The band gap is 5.8 eV for ZrO2, 4.0 eV for ZrW2O8, 1.44 eV for RbCuZrS3 and 0 eV for ZrGeTe.